Chromium diboride is a metallic conductor, and has no band gap. Au2Al has a band gap of 0 eV. It is a metal. BaAu2S2 exhibits a band gap of 2.49 eV. For EuAuAs, the band gap is zero.